| Compound | Gap (eV) |
|---|---|
| magnesium silicon phosphide (MgSiP₂) | 2.03 |
| Mg2Ge0.6Si0.4 | 0.75 |
| Li0.02Mg0.99Zr0.99N2 | 2.0 |
| LaMg₆Ga₆S₁₆ | 3.0 |
| lithium magnesium nitride (LiMgN) | 3.3 |
| Ba₂MgMoO₆ | 2.7 |
| CaMg₂AlN₃ | 3.54 |
| Mg₃Al₂Si₃O₁₂ | 8.7 |
| MgCu₂ | 0 |
| calcium magnesium silicide | 0.26 |